Ga4B2O9 exhibits a band gap of around 4.46 eV. RbAu(IO3)4 exhibits a band gap of 2.5 eV. $E_g$(Zn2TiO4) = 3.44 eV. The band gap in CsB3O5 amounts to 7.42 eV.